PrPdSb (P63mc, powder) | experimental | unit cell a = 4.587 Å, c = 7.806 Å
TiCl3 (C2/m) | experimental | unit cell 23.39 Å³ per atom